Ca2PbO4
Band gap: 2.94 eV

Sm2Ti2S2O5
Band gap: 2.0 eV

PbSbO2Br
Band gap: 2.67 eV

Sr2NiWO6
Band gap: 3.17 eV

CuCrO2
Band gap: 3.2 eV

H2O
Band gap: 7.4 eV

V2PbO6
Band gap: 2.6 eV

Bi2ZnOB2O6
Band gap: 3.03 eV

LiNb0.55Ta0.45O3
Band gap: 3.97 eV

Sr2WO5
Band gap: 4.0 eV